- GeO2 (P3221, powder): Pressure slope of the frequency of the strong 442 cm-1 A1 Raman mode of quartz-type GeO2 (positive = stiffens under compression): value (experimental) 8.6 cm-1/GPa
- BaMoO4 (I41/a, powder): Pressure slope dω/dP of the unresolved Ag/Bg (ν2) MoO4 bending Raman modes at 322 cm-1 in scheelite BaMoO4, under hydrostatic pressure up to about 5.8 GPa (positive: stiffens on compression): value (experimental) 2.54 cm-1/GPa
- C4H10N2O4 (P212121): Rise in wavenumber per GPa of hydrostatic pressure of the 118 cm-1 Raman lattice mode of L-asparagine monohydrate (linear fit below 2.1 GPa, a range that spans transitions reported at about 0.1, 0.6 and 1.3 GPa; positive = stiffening): value (experimental) 11.8 cm-1/GPa
- SnSb2Te4 (R-3m): A1g(3), linear coefficient: value (experimental) 2.7 cm-1/GPa
- TiS3 (P21/m, monoclinic): III-Ag internal mode (370 cm-1): value (experimental) 2.5 cm-1/GPa
- InN (P63mc, 295 K): Linear hydrostatic pressure coefficient of the mixed A1/E1 LO phonon band (595 cm-1 at zero pressure) of wurtzite InN (positive: stiffens under compression): value (experimental) 4.8 cm-1/GPa
- Cd(GaS2)2 (I-4, 295 K): Zero-pressure slope with hydrostatic pressure of the highest longitudinal optical mode, B(LO) at 392 cm-1, linear term of a quadratic fit; positive means stiffening on compression: value (experimental) 5.2 cm-1/GPa
- MgTiO3 (R-3, 295 K): Pressure slope of the highest Raman mode, the Ag Ti-O stretch near 714 cm-1, from spectra up to 27 GPa; positive means the frequency rises on compression: value (experimental) 3.1 cm-1/GPa
- La2Zr2O7 (Fd-3m, powder): Pressure slope of the Raman mode at 514.8 cm-1 (A1g in the authors' assignment) below about 5 GPa at room temperature; positive means the frequency rises with pressure; uncertainty 0.2: value (experimental) 3.6 cm-1/GPa
- Bi2TeSe2 (R-3m): pressure coefficient of the in-plane Eg(2) Raman mode (110 cm-1 at ambient pressure) in the R-3m phase below about 6 GPa; positive means stiffening under compression: value (experimental) 4.15 cm-1/GPa
- GdMnO3 (Pnma, powder, orthorhombic perovskite, 300 K): B2g mode at 610 cm-1, 0-20 GPa: value (experimental) 3.1 cm-1/GPa
- Cd(GaS2)2 (I-4): Zero-pressure slope dω/dP of the highest B(TO) Raman mode (363 cm-1, the highest non-LO zone-centre phonon) under hydrostatic pressure (positive: frequency rises on compression): value (experimental) 5.3 cm-1/GPa
- C4H10N2O4 (P212121): Initial change in wavenumber per GPa of hydrostatic pressure of the 3112 cm-1 asymmetric NH3+ stretching Raman mode of L-asparagine monohydrate (linear term of a quadratic fit with +0.8 cm-1/GPa2, spanning transitions reported at about 0.1, 0.6 and 1.3 GPa; negative = softening): value (experimental) -9.2 cm-1/GPa
- C4H10N2O4 (P212121): Rise in wavenumber per GPa of hydrostatic pressure of the 1101 cm-1 NH3+ rocking Raman mode of L-asparagine monohydrate (one linear fit from ambient pressure to 9.9 GPa, across several reported transitions; positive = stiffening): value (experimental) 0.3 cm-1/GPa
- Zn0.83Mn0.17Se (F-43m, zinc blende (B3), 298 K): Mn local mode, linear coefficient at zero pressure: value (experimental) 1.68 cm-1/GPa
- InN (P63mc, film, 295 K): Linear hydrostatic pressure coefficient of the E1(TO) phonon frequency of wurtzite InN, 476 cm-1 at zero pressure (positive: stiffens on compression): value (experimental) 5.3 cm-1/GPa
- Cr2CdSe4 (Fd-3m, 300 K): Slope of the Eg Raman mode's frequency (151 cm-1 at 1 bar) with hydrostatic pressure up to 10 GPa at room temperature; positive means that compression stiffens it: value (experimental) 2 cm-1/GPa
- Li0.9Mg0.05NbO3 (R3c, doped, ferroelectric): A1(TO2), uniaxial compression along z, X(ZZ)X geometry; positive = hardening under compression: value (experimental) 3.72 cm-1/GPa
- Bi2Se3 (R-3m): Hydrostatic pressure coefficient of the Eg(2) Raman mode at 5.0 GPa (153.5 cm-1 there), still in the rhombohedral phase, room temperature; positive means the mode stiffens under compression: value (experimental) 2.3 cm-1/GPa
- NaFe2As2 (I4/mmm, ThCr2Si2-type tetragonal, 300 K): Eg, T phase: value (experimental) 5.3 cm-1/GPa
- LuCrO3 (Pnma, powder): Pressure slope of the Raman frequency of the Ag(4) CrO6 octahedral rotation (tilt) mode of LuCrO3, hydrostatic pressure up to about 20 GPa; positive means the mode stiffens on compression: value (experimental) 2.21 cm-1/GPa
- ZrSiO4 (I41/a, polycrystal): Hydrostatic pressure slope of the reidite Bg SiO4 stretching Raman mode at 847.0 cm-1 (ambient), linear fit above 10 GPa at room temperature; positive means stiffening under compression: value (experimental) 3.8 cm-1/GPa
- Al2ZnS4 (Fd-3m): Shift of the strongest Raman mode of spinel ZnAl2S4 (353 cm-1 at ambient pressure) per GPa of hydrostatic pressure, from a linear fit; positive means the frequency rises under compression: value (experimental) 5.45 cm-1/GPa
- SiC (P63mc, 4H polytype): E2(TO) shift per uniaxial stress: value (experimental) -1.96 cm-1/GPa
- Sb2S3 (Pnma, powder, 295 K): Linear coefficient of the 129 cm-1 Ag Raman mode's frequency under hydrostatic pressure (not uniaxial stress), extrapolated to zero pressure from high-pressure data; positive means stiffening on compression: value (experimental) 3.17 cm-1/GPa
- TiTe2 (P-3m1, powder, 1T, CdI2 type trigonal): Eg, 0 to about 2 GPa: value (experimental) 3.07 cm-1/GPa
- MgGeO3 (R-3, powder): Shift of the highest Raman mode (Ag Ge-O stretch, 719 cm-1 at ambient pressure) per GPa of quasi-hydrostatic pressure (not uniaxial stress), up to 22.4 GPa at room temperature; positive means the frequency rises on compression: value (experimental) 3.909 cm-1/GPa
- Co(HO)2 (P-3m1, powder): Pressure slope of the Raman frequency of the A1g Co-O lattice mode of beta-Co(OH)2, from a linear fit to spectra measured up to about 10 GPa (compression in a diamond anvil cell with no pressure medium, not biaxial strain); positive means the mode stiffens under compression; stated uncertainty 2.44 cm-1/GPa: value (experimental) 5.25 cm-1/GPa
- EuCrO3 (Pnma, polycrystal): pressure coefficient of the Ag(4) octahedral rotation Raman mode: value (experimental) 1.81 cm-1/GPa
- Sb2S3 (Pnma, powder, 295 K): Linear coefficient of the 186 cm-1 Raman mode's frequency (tentatively B1g) under hydrostatic pressure (not uniaxial stress), extrapolated to zero pressure from high-pressure data; positive means stiffening on compression: value (experimental) 3.38 cm-1/GPa
- MgTiO3 (R-3, powder, 295 K): Pressure slope of the highest Raman mode, Ag at 714 cm-1 (Ti-O stretch), linear fit from 0 to 12 GPa; positive means the frequency rises on compression: value (experimental) 3.58 cm-1/GPa
- GaN (P63mc, film, wurtzite, 300 K): E1(TO), linear coefficient: value (experimental) 3.7 cm-1/GPa